Some typical values of the band gap are 4.13 eV for lithium thiogermanate (Li4GeS4), 2.0 eV for CrPS4 (C2), 3.86 eV for silver(I) sulfate (Ag2SO4) and 1.3 eV for CeYbS3.